Lithia has a 8.0 eV band gap.

Consider lithium aluminum diselenide, which has a band gap of 3.6 eV.

The conduction band of Li2ZnGeSe4 lies 2.5 eV above its valence band.

For Li2SrMn2N2, the band gap is zero.